The band gap of CuBiS2 is about 1.65 eV. Take the band gap of AgPbBiTe3 to be 0.28 eV. BiOBr0.625I0.375 exhibits a band gap of 1.84 eV. AgBiSe2's band gap is about 0.6 eV. BiOBr is a semiconductor whose band gap is 2.75 eV. Take the band gap of ErV2BiO8 to be about 2.63 eV. BaZnBi2 is a metallic conductor, and has no band gap. BiFeWO6 exhibits a band gap of 2.35 eV. LiBi4Nb3O14 has a wider band gap (3.0 eV) than BiSeBr (1.5 eV).